Band gap
- Cu3ScS3: 1.86 eV
- Fe2GeS4: 1.36 eV
- Pb0.975Na0.025Se0.5S0.25Te0.25: 0.28 eV
- HfS1.2Se0.8: 1.66 eV